| Crystal | Band gap (eV) |
|---|---|
| magnesium bromide | 8.2 |
| tristrontium magnesium disilicate (Sr3MgSi2O8) | 5.96 |